Ag2Ta4O11
Band-gap energy: 3.9 eV

rhenium(VI) oxide
Band-gap energy: 0 eV

BaSn(PO4)2
Band-gap energy: 3.65 eV

Ba2ZnCu2(SeO)2
Band-gap energy: 2.22 eV